lithium bromide
Band gap: 7.6 eV

CsPbBrCl2
Band gap: 2.88 eV

Cs2SnI3Br3
Band gap: 1.43 eV

NiC2(SN)2
Band gap: 2.5 eV

FeC2(SN)2
Band gap: 3.2 eV

V8C7
Band gap: 0 eV

C8H6Cl2N2
Band gap: 3.8 eV

B4.3C
Band gap: 2.09 eV

benzene
Band gap: 8.0 eV

CF0.5
Band gap: 2.2 eV